Experimental results

CaSi2 (R-3m, powder, layered Zintl phase) | measured | highest zone-centre phonon 415 cm⁻¹
InAs (P63mc, nanostructure, 78 K) | measured | highest zone-centre phonon 217.2 cm⁻¹